Thorium dioxide (ThO2) is an insulator with a bandgap of 5.75 eV. Silver orthoarsenate (Ag3AsO4) is characterized by a bandgap of around 1.55 eV.